CaAs3
Energy gap: 0.17 eV

CaGdAlO4
Energy gap: 4.5 eV

CaI2
Energy gap: 6.0 eV

Ba2CaWO6
Energy gap: 3.6 eV

CdAs2
Energy gap: 1.0 eV

Li2CdGeSe4
Energy gap: 2.5 eV

AgCdAsS3
Energy gap: 2.2 eV

CdSe
Energy gap: 1.74 eV

CdTiO3
Energy gap: 2.8 eV

Al2CdSe4
Energy gap: 2.95 eV